Some typical values of the gap are 2.53 eV for Hg₄BiSe₂Cl₅, 2.37 eV for RbAuCl₄, 3.04 eV for NaBi₃O₄Cl₂, 2.21 eV for Cd₄P₂Cl₃, 2.63 eV for Hg₃Te₂Cl₂, 3.4 eV for Sb₄Cl₂O₅, 2.65 eV for ZnHg₃S₂Cl₄, 2.3 eV for KBa₂SnS₄Cl, 5.6 eV for Cs₂HfCl₆ and 3.88 eV for Li₆PS₅Cl.